composition	unit cell (measured)
Nb3In (Pm-3n)	a = 5.303 Å, 18.64 Å³ per atom
RhAs3 (Im-3)	a = 8.443 Å
C8H8BrNO4S (P-1, 296 K)	11.20 Å³ per atom
Li8SnO6 (R-3)	a = 5.461 Å, c = 15.278 Å